LaBrC has a bandgap of 0 eV. It is a metal. Magnesium bromide has a 8.2 eV bandgap. CsPbBr0.6Cl2.4 possesses a bandgap of 2.79 eV. The bandgap in Cs3Bi2Br6.75Cl2.25 amounts to approximately 2.67 eV.